Reported measurements

Measurements on CaMnGe (P4/nmm, powder, for Mn) yield an ordered moment of 3.34 μB. Measurements on Mn(SbO2)2 (P42/mbc, at 5 K, by neutron diffraction, on a powder, for Mn) yield an ordered moment of 4.32 μB. Measurements on NdRuSi (P4/nmm, powder, tetragonal CeFeSi type, for Nd) yield an ordered moment of 2.8 μB. By experiment, one obtains for Fe3S4 (Fd-3m, on the octahedral site, the larger of the two, at 10 K, by neutron powder diffraction, for Fe) an ordered moment of 3.25 μB. By experiment, one obtains for NdFeAsO (Cmme, powder, orthorhombic 1111-type (ZrCuSiAs-derived), for Nd, 0.055 K) an ordered moment of 1.25 μB. By experiment, one obtains for YCo3 (R-3m, for Co) an ordered moment of 0.55 μB. By experiment, one obtains for CoPt3 (Pm-3m, for Co) an ordered moment of 1.64 μB. By experiment, one obtains for TmAgGe (P-62m, hexagonal distorted kagome, for Tm, 2 K) an ordered moment of 6.3 μB. Measurements on CaCrO3 (Pnma, at a low temperature, by neutron diffraction, on a powder, for Cr) yield an ordered moment of 1.2 μB. Measurements on ScFeO3 (R3c, powder, for Fe, 5 K) yield an ordered moment of 3.71 μB. By experiment, one obtains for SrMnO3 (C2221, 4-layer polytype, powder, for Mn) an ordered moment of 2.27 μB. Measurements on Fe2Mo3O8 (P63mc, powder, for Fe, 4.2 K) yield an ordered moment of 4.6 μB. Measurements on Cu0.968Zn0.032GeO3 (Pmma, for Cu) yield an ordered moment of 0.18 μB. By experiment, one obtains for Ba2YRuO6 (Fm-3m, at 5 K, by neutron diffraction, on a powder, for Ru) an ordered moment of 2.56 μB. By experiment, one obtains for Ca2Mn3O8 (C2/m, powder, for Mn, 4 K) an ordered moment of 2.5 μB. Measurements on SrFe2As2 (I4/mmm, in the slightly orthorhombic phase below 205 K, at 1.5 K, by neutron diffraction, on a powder, for Fe) yield an ordered moment of 1.01 μB. Measurements on NdPt (Cmcm, give or take 0.2, at 4.2 K, by neutron diffraction, on a polycrystal, for Nd) yield an ordered moment of 2.34 μB. Measurements on CuCr2O4 (Fddd, powder, for Cr, 2 K) yield an ordered moment of 2.61 μB. By experiment, one obtains for Pb4Fe3O8Cl (P4/mmm, powder, for Fe, 10 K) an ordered moment of 3.94 μB. Measurements on Tl2Mn2O7 (Fd-3m, for Mn) yield an ordered moment of 2.91 μB. Measurements on NdPt (Cmcm, polycrystal, for Nd, 4.2 K) yield an ordered moment of 2.34 μB. Measurements on Pr0.9Ca0.1MnO3 (Pnma, orthorhombic perovskite, for Mn) yield an ordered moment of 3.35 μB. Measurements on Al2Np (Fd-3m, by neutron diffraction, on a polycrystal, for Np) yield an ordered moment of 1.5 μB. Measurements on Nd2NiO4 (P42/ncm, at 1.5 K, by neutron diffraction, on a polycrystal, for Nd) yield an ordered moment of 3.2 μB.